Measured properties

composition	value (lab-measured) [reciprocal lattice units (c*)]
Er (P63/mmc, film, 200 nm): Magnetic wavevector along c of the lowest-temperature conical phase in a 200 nm (0001)-textured Er film on Nb/sapphire: 4/17, lower than the 5/21 of bulk Er, a shift the authors attribute to strain in the film	0.235